Some typical values of the forbidden gap are 1.45 eV for SiAs, 0.2 eV for FeAs₂, 0 eV for PrFe₄As₁₂, 0 eV for SbAs, 0 eV for Yb₂Ni₁₂As₇ and 0.58 eV for Ga0.877In0.123As0.112Sb0.888.